| Crystal | $E_g$ (eV) |
|---|---|
| Cs2NaY0.997Ce0.003Br6 | 6.16 |
| Cs2NaLu0.995Ce0.005Br6 | 6.46 |
| CeMgZn2 | 0 |
| Sr2CeIrO6 | 0.3 |